Measured properties

FeClO (Pmmn) by measurement -> unit cell a = 3.3 Å, b = 3.75 Å, c = 7.65 Å, 15.78 Å³ per atom
AlFeCo2 (Fm-3m) by measurement -> unit cell a = 5.74 Å
PdGe (Pnma) by measurement -> unit cell a = 5.782 Å, b = 3.481 Å, c = 6.259 Å
Mg0.8Cu0.2Cr2O4 (Fddd, orthorhombic Jahn-Teller distorted spinel, 5.7 K) by measurement -> unit cell a = 8.231 Å, b = 8.36 Å, c = 8.373 Å
Fe0.5Cu0.5Al2O4 (Fd-3m, nanostructure) by measurement -> unit cell a = 8.094 Å
LaTiO3 (Pnma, orthorhombic perovskite, Pbnm setting, 300 K) by measurement -> unit cell a = 5.633 Å, b = 5.617 Å, c = 7.915 Å
La5Ti4O15 (P-3c1, 293 K) by measurement -> unit cell a = 5.575 Å, c = 21.994 Å, 12.33 Å³ per atom
MnSb4Cl2O6 (P212121, 293 K) by measurement -> unit cell a = 5.47 Å, b = 5.548 Å, c = 31.088 Å, 18.14 Å³ per atom
La2O2Fe2OS2 (I4/mmm, powder, anti-Sr2MnO2Mn2Sb2 type, tetragonal, 300 K) by measurement -> unit cell a = 4.044 Å, c = 17.879 Å
CaH6C2O7 (P-1) by measurement -> unit cell 10.11 Å³ per atom
Tb2MnCrO6 (Pnma, 100 K) by measurement -> unit cell a = 5.605 Å, b = 7.505 Å, c = 5.301 Å
Ca1.14Mn0.86GeO4 (Pnma, 295 K) by measurement -> unit cell a = 11.326 Å, b = 6.56 Å, c = 5.107 Å
BH2C2NClF3 (P-1, 173 K) by measurement -> unit cell 12.98 Å³ per atom
CH4O2N4 (P-1, 250 K) by measurement -> unit cell 9.61 Å³ per atom
Cu2PHO5 (Pnnm, 180 K) by measurement -> unit cell a = 8.055 Å, b = 8.375 Å, c = 5.882 Å, 11.02 Å³ per atom
TbAl3(BO3)4 (R32, 100 K) by measurement -> unit cell a = 9.299 Å, c = 7.259 Å